Some typical values of the band gap are 2.91 eV for CsBaAsS₄ and 1.34 eV for Cu0.8Ag0.2In5S8.